Consider CoTiO3, which has a band gap of 2.25 eV.

CoU6 is a metal (Eg = 0 eV).

The band gap of CoLa3 is 0 eV, as it is metallic.

ThGa4Co is metallic, so its band gap is 0 eV.